The bandgap of Ca₅C₆₀ is 0 eV, as it is metallic. Ca₃Ti₂O₇ has a 3.94 eV bandgap. The accepted value for the bandgap of calcium indium sulfide is 1.98 eV. CaMnGe₂O₆ and calcium fluoride (CaF₂) have bandgaps of 3.44 and 12.0 eV, respectively. For dicalcium magnesium disilicate, the bandgap is 7.0 eV.